How wide is the band gap in KGd(WO4)2? It's approximately 4.3 eV. NaLa(WO4)2 has a wider band gap (4.07 eV) than WS2 (1.35 eV). WP is metallic, so its band gap is 0 eV. C2ReW is a metal, with no band gap. The accepted value for the band gap of MgWO4 is about 4.06 eV.